Reported measurements

Task: give the experimental result for Cl3OP (Pna21).
Answer: heat of fusion 13 kJ/mol